Laboratory data

formula	Vickers hardness (experimental) [GPa]
TaSi2 (P6422)	16